Going from Hg3Se2Br2 to silver(I) bromide, the band gap rises from 2.22 eV to 2.6 eV. The valence and conduction bands of strontium bromide iodide are separated by 5.7 eV. The accepted value for the band gap of cuprous bromide (CuBr) is 2.99 eV. La3AsS5Br2 is a semiconductor. Its band gap is approximately 2.83 eV. Take the band gap of Cs3Bi2Br4.44I4.56 to be around 2.13 eV. The valence and conduction bands of Cs3(Sb0.43Bi0.57)2Br9 are separated by about 2.11 eV. Tin dibromide (SnBr2) exhibits a band gap of about 3.4 eV. The conduction band of Cd2Hg2Br2S2 lies 2.41 eV above its valence band. Cs2TeBr4I2 possesses a band gap of about 1.73 eV.